Band gap
- CaCd2P2: 1.58 eV
- calcium monoselenide (CaSe): 3.85 eV